| Material | E_g (eV) |
|---|---|
| PbSbO₂I | 2.48 |
| AgPbBiTe₃ | 0.28 |
| Pb0.94Sn0.06Se0.94Te0.06 | 0.16 |
| Pb₇Sb₈S₁₉ | 1.4 |
| CePd₅Al₂ | 0 |
| Y₂PdGe₃ | 0 |
| UPd₂Al₃ | 0 |
| La₃Pd₄Si₄ | 0 |
| CeAlPd | 0 |
| Ce₂PdIn₈ | 0 |